The forbidden gap of LiZnPS₄ is 3.38 eV.

Consider ZnSc2S2.8Se1.2, which has a forbidden gap of 1.83 eV.

AgZnPS₄ has a 2.76 eV forbidden gap.

The forbidden gap of LiZnN (1.98 eV) is narrower than that of BaZn(TeO₃)Cl₂ (4.48 eV).

Zn₃Pb₃TeV₂O₁₄'s forbidden gap is 3.68 eV.